Cu0.2Ag0.8InTe2's band gap is 0.93 eV.

In₂Au has no band gap: it is a metal.

EuRhIn has no band gap: it is a metal.

Cs₂In₂Cl₆'s band gap is 3.0 eV.

It takes 0.65 eV to lift an electron across the band gap of tetraindium triselenide (In₄Se₃).

In0.91Ga0.09As possesses a band gap of approximately 0.47 eV.